YNi₂B₂C has a bandgap of 0 eV. It is a metal.

CsNiCl₃ (E_g = 3.51 eV) is a wide-gap material.

With a bandgap of about 3.8 eV, Sr2Ni0.6Zn0.4TeO6 is a wide-gap material.

UNi₂In is a metallic conductor, and has no bandgap.

The conduction band of ErNi0.96Sb lies 0.1 eV above its valence band.

E_g(Li0.062Ni0.938O) = 3.89 eV.

Another example is NiNb₂O₆, with a bandgap of 2.2 eV.

LaNi₂Cu₃ is a metallic conductor, and has no bandgap.

ZrNiSn is a narrow-gap material. Its bandgap is approximately 0.46 eV.

UNi₂Si₂ is a metal (E_g = 0 eV).